{"formula": "SrWO4 (I41/a, 298 K)", "source": "lab-measured", "formation enthalpy [kJ/mol]": -1639}
{"formula": "CeClO (P4/nmm, powder)", "source": "lab-measured", "formation enthalpy [kJ/mol]": -1002}
{"formula": "SiMo3 (Pm-3n)", "source": "lab-measured", "formation enthalpy [kJ/mol]": -122}
{"formula": "In7Pd3 (Im-3m, at 300 K, by direct drop calorimetry)", "source": "lab-measured", "formation enthalpy [kJ/mol]": -430}
{"formula": "HfCo2 (Fd-3m, by direct synthesis calorimetry)", "source": "lab-measured", "formation enthalpy [kJ/mol]": -118}
{"formula": "RbUF6 (C2/m, 298.15 K)", "source": "lab-measured", "formation enthalpy [kJ/mol]": -2720}
{"formula": "TmClO (R-3m, powder)", "source": "lab-measured", "formation enthalpy [kJ/mol]": -990}
{"formula": "CdS (P63mc, powder, 298 K)", "source": "lab-measured", "formation enthalpy [kJ/mol]": -148.8}
{"formula": "Er0.88Yb0.12PO4 (I41/amd, 298 K)", "source": "lab-measured", "formation enthalpy [kJ/mol]": -1978}
{"formula": "CrPb5O8 (P21/c, 298.15 K)", "source": "lab-measured", "formation enthalpy [kJ/mol]": -1850}
{"formula": "FePd3 (Pm-3m)", "source": "lab-measured", "formation enthalpy [kJ/mol]": -63.99}
{"formula": "LiHF2 (R-3m, 298.15 K)", "source": "lab-measured", "formation enthalpy [kJ/mol]": -942.5}